Q: What effective paramagnetic moment has been measured for UAu2Si2 (I4/mmm, along c, fitted above about 60 K, from the magnetic susceptibility, on a single crystal)?
A: 3 μB.

Task: give the experimental result for GdPt2In (P63/mmc, from the magnetic susceptibility).
Answer: effective paramagnetic moment 8.1 μB

Task: give the experimental result for USeO (P4/nmm, against 2.87 μB from a fit below 300 K, fitted above 300 K, from the magnetic susceptibility).
Answer: effective paramagnetic moment 3.3 μB

Task: give the experimental result for CsGdZnSe3 (Cmcm, from a Curie–Weiss fit).
Answer: effective paramagnetic moment 7.9 μB